| Material | Band gap (eV) |
|---|---|
| K2TeBr6 | 2.17 |
| EuTe | 2.0 |